Experimental results

composition & method & elastic constant C66 [GPa] \\
\hline
MoSe2 (P63/mmc) & experiment & 71 \\